C6H6
Band gap: 8.0 eV

Mn3As2H26S8N10
Band gap: 2.46 eV

C5H6ClN3O2
Band gap: 2.87 eV

HfS1.66Se0.34
Band gap: 1.73 eV

Ba4Hf1.056Zr2.944S12
Band gap: 1.88 eV

HfB2
Band gap: 0 eV

Hf
Band gap: 0 eV

HfN
Band gap: 0 eV

HfNb
Band gap: 0 eV

PbHfO3
Band gap: 3.4 eV